La3Pd4Ge4 (Immm, at the onset of the transition, from the heat capacity, on a polycrystal) was studied experimentally, and its superconducting temperature equals 2.5 K. LaRhP (I41md) was studied experimentally, and its superconducting temperature equals 2.5 K. RbOs2O6 (Fd-3m, by heat-relaxation calorimetry, on 21 small single crystals) was studied experimentally, and its superconducting temperature equals 6.28 K. La3Ni4Si4 (Immm) was studied experimentally, and its superconducting temperature equals 1 K. V3Si (Pm-3n, in the tetragonal phase that forms on cooling, by dilatometry, on a single crystal) was studied experimentally, and its superconducting temperature equals 16.8 K. Sr2ScO3FeP (P4/nmm) was studied experimentally, and its superconducting temperature equals 17 K. As measured, LaSnRh (P-62m, from the heat capacity, on a single crystal) is found to have a superconducting temperature of 1.9 K. As measured, HoMo6S8 (R-3, with superconductivity lost again below 0.61 K) is found to have a superconducting temperature of 1.82 K. Sn4Ir (I41/acd, by specific heat, on a single crystal) was studied experimentally, and its superconducting temperature equals 1.06 K. NbTe2 (C2/m) was studied experimentally, and its superconducting temperature equals 0.74 K. As measured, CaPd2P2 (I4/mmm, by heat capacity, on a single crystal) is found to have a superconducting temperature of 1 K. SrRh2 (Fd-3m, by heat capacity, on a polycrystal) was studied experimentally, and its superconducting temperature equals 5.41 K. Sn4As3 (R-3m, in a structure assigned to a non-centrosymmetric group, by heat capacity, on a single crystal) was studied experimentally, and its superconducting temperature equals 1.14 K. As measured, Nb3Rh (Pm-3n) is found to have a superconducting temperature of 2.5 K. ZrIrSi (Pnma, from the electrical resistivity, on a polycrystal) was studied experimentally, and its superconducting temperature equals 1.7 K. As measured, C2PtU2 (I4/mmm) is found to have a superconducting temperature of 1.5 K.